LiInSe2
Energy gap: 2.86 eV

K0.8Fe1.6Se2
Energy gap: 0.5 eV

Tl4SnSe4
Energy gap: 1.5 eV

CsCu5Se3
Energy gap: 1.4 eV

Tl2SiSe3
Energy gap: 2.1 eV

Pb0.6Ge0.4Se
Energy gap: 0.4 eV

Ba3In2O5Cu2S0.5Se1.5
Energy gap: 1.44 eV

BaCu2Ge0.3Sn0.7Se4
Energy gap: 1.57 eV

La3Se4Cl
Energy gap: 1.75 eV

Se (hexagonal)
Energy gap: 1.8 eV